The band-gap energy is 0 eV for IrCr3, 0.9 eV for Cr2S3, 2.0 eV for CrO3, 0 eV for CuCr2Se4, 1.94 eV for HoFe0.5Cr0.5O3 and 0 eV for CeCrGe3.